Ti2GeC has a bandgap of 0 eV. It is a metal. TiNi2Sn is a metallic conductor, and has no bandgap. TiRh has no bandgap: it is a metal. Ti0.995V0.005O2 (Eg = 3.21 eV) is a wide-gap material. How wide is the bandgap in BaLa2Ti3O10? It's approximately 3.33 eV. Consider CoTiO3, which has a bandgap of 2.25 eV.